| Compound | Band gap (eV) |
|---|---|
| Na2CaV4O12 | 2.92 |
| Zn3V2TeO10 | 2.96 |
| PbVO3Cl | 2.25 |
| V3Au | 0 |
| Cs2LiVO4 | 3.7 |
| V3Ge | 0 |